Measured properties

formula, source, unit cell
HoAlO3 (Pnma), experimental, "a = 5.324 Å, b = 7.37 Å, c = 5.182 Å, 10.17 Å³ per atom"
"NiSi (Pnma, powder, orthorhombic Pnma, Pnma setting)", experimental, "a = 5.186 Å, b = 3.331 Å"
Cu8.229Pd1.625Sn3.146 (P63/m), experimental, "a = 7.379 Å, c = 7.966 Å"
"Sm0.5Ca0.5MnO3 (Pnma, ceramic, orthorhombic perovskite, Pnma setting, 300 K)", experimental, b = 7.561 Å
"Cu2ZnSnS4 (I-4, powder, kesterite, 298 K)", experimental, "a = 5.433 Å, c = 10.837 Å"
"CuH6C4O6 (P21/c, 150 K)", experimental, 9.58 Å³ per atom
"Al2Si2H4O9 (Cc, 12 K)", experimental, 9.67 Å³ per atom
ZrIn3 (I4/mmm), experimental, "a = 4.248 Å, c = 9.785 Å"
"Na4UC3O11 (Cc, 298 K)", experimental, 12.68 Å³ per atom
"C13H8 (P-1, 123 K)", experimental, 9.36 Å³ per atom
"C10H10Cl4N2Zn (P21/c, 173 K)", experimental, "a = 7.651 Å, b = 19.765 Å, c = 9.501 Å"
"K3H(SO4)2 (C2/c, 293 K)", experimental, "a = 14.703 Å, b = 5.684 Å, c = 9.776 Å"
Rb2Ga2Ge3O10 (C2), experimental, 16.12 Å³ per atom
"Zn4B6SO12 (I-43m, 300 K)", experimental, "a = 7.637 Å, 9.68 Å³ per atom"
ErHTe (P-6m2), experimental, a = 3.966 Å
SrLiBS3 (Pnma), experimental, "a = 7.557 Å, b = 9.083 Å, c = 7.049 Å, 20.16 Å³ per atom"